Values from experiment

By experiment, one obtains for CuBi0.96Pb0.04TeO (P4/nmm) a unit cell of a = 4.042 Å, c = 9.572 Å. By experiment, one obtains for Co2Hg2H2S2O11 (Pbcm) a unit cell of a = 6.13 Å, b = 11.268 Å, c = 12.967 Å, 11.78 Å³ per atom. Measurements on Dy2Au2In (P4/mbm) yield a unit cell of a = 7.841 Å. Measurements on Ba2NaOsO6 (Fm-3m, powder, 90 K) yield a unit cell of a = 8.261 Å.